ZnTm₂S₄ is a wide-gap material with a band gap of approximately 3.6 eV.

AgGaS₂ is a semiconductor. Its band gap is 2.7 eV.

CuSCN has a 3.5 eV band gap.

In₆S₇ has a band gap of 0.64 eV.